The accepted value for the bandgap of SrZnGeS4 is 3.63 eV.

Consider Ba0.4Sr0.6Nb2O6, which has a bandgap of approximately 3.35 eV.

Sr2Ni0.4Zn0.6TeO6's bandgap is about 3.86 eV.

Sr has no bandgap: it is a metal.

The bandgap of Sr0.25Pb1.75GeSe4 is 1.45 eV.

What is the bandgap of Ba0.42Sr0.58Si2? It is 1.17 eV.